Table 1. Gap of some solids
Material	E_g (eV)
Ag0.65Bi0.45I2	1.5
GdPdBi	0.08